KSnAsS₅
Gap: 2.11 eV

Rb₃Cu₈S₆
Gap: 0 eV

CdDy₂S₄
Gap: 2.5 eV

InCuSnS₄
Gap: 1.52 eV

LaErS₃
Gap: 1.6 eV

La0.92Bi1.08S3
Gap: 0.98 eV

In₆S₇
Gap: 0.64 eV

ZnDy₂S₄
Gap: 3.1 eV

AgSbS₂
Gap: 1.72 eV

Tl₂Hg₃S₄
Gap: 2.05 eV